Experimental results

Experiment gives CeB4H2ClO8 (Cc, 295 K) a unit cell of 10.78 Å³ per atom.
Experiments find that Ba5V3ClO12 (P63/m) has a unit cell of a = 10.547 Å, c = 7.744 Å, 17.76 Å³ per atom.
Experiments find that Na4HgP2 (R-3m) has a unit cell of a = 5.008 Å, c = 25.447 Å, 26.32 Å³ per atom.
Experiments find that MnO (Fm-3m, polycrystal) has a unit cell of a = 4.443 Å.
Experiment gives CaFe1.42Co0.58Ge2 (I4/mmm) a unit cell of a = 3.998 Å, c = 10.572 Å.
Experiments find that TeH4C2I3 (P21/c, 150 K) has a unit cell of 22.06 Å³ per atom.
Experiment gives CsCuBr3 (C2221) a unit cell of a = 7.666 Å, b = 12.776 Å, c = 12.653 Å, 30.98 Å³ per atom.
Experiments find that Tm5Si2Sb2 (Cmce) has a unit cell of a = 14.768 Å, b = 7.723 Å, c = 7.741 Å, 24.52 Å³ per atom.
Experiments find that CdS (P63mc) has a unit cell of a = 4.15 Å, c = 6.737 Å, 25.12 Å³ per atom.
Experiment gives C10H7MnN3O5 (P212121, 298 K) a unit cell of a = 6.69 Å, b = 8.682 Å, c = 17.825 Å, 9.96 Å³ per atom.
Experiment gives AsPd5 (C2/m) a unit cell of a = 5.514 Å, b = 7.725 Å, c = 8.427 Å.
Experiment gives ZnAu3 (Cmce) a unit cell of a = 16.65 Å, b = 5.585 Å, c = 5.594 Å, 16.26 Å³ per atom.
Experiments find that NaSbO3 (R-3) has a unit cell of a = 5.301 Å, c = 15.932 Å.
Experiment gives NH4N3 (Pmna) a unit cell of a = 8.898 Å.
Experiment gives Ca0.5Sr0.5TiGeO5 (P21/c, 298 K) a unit cell of b = 8.975 Å.
Experiment gives NaH7C9O7 (P-1, 296 K) a unit cell of a = 7.053 Å, b = 7.124 Å, c = 10.566 Å.